Ca2GeGa2S6O possesses a band gap of 3.15 eV. Pb14As6S23 is a semiconductor. Its band gap is 1.38 eV. How wide is the band gap in S? It's approximately 2.6 eV. CuCo2S4 has a band gap of 0 eV. It is a metal. For TlInS2, the band gap is 2.2 eV. KInSn2S6 ($E_g$ = 2.17 eV) is a semiconductor. Consider Li2CoSn3S8, which has a band gap of 1.36 eV. Take the band gap of AgLaSiS4 (P21/c) to be 3.33 eV. Ag2SO4 has a band gap of 3.86 eV. The accepted value for the band gap of TlSbP2S6 is about 2.34 eV.